MgMoO4 has a 4.97 eV band gap.

With a band gap of around 0.71 eV, Mg2Ge0.8Si0.2 is a semiconductor.

MgZn5 is metallic, so its band gap is 0 eV.

For CeMg3, the band gap is zero.

For Mg2NiH4, E_g = 1.68 eV.

Mg2SnS4 has a wider band gap (2.05 eV) than MgSrSnSe4 (1.8 eV).

Take the band gap of MgTiO3 to be about 3.7 eV.

The band gap of Mg3Sb1.2Bi0.8 is around 0.24 eV.

AgMg is metallic, so its band gap is 0 eV.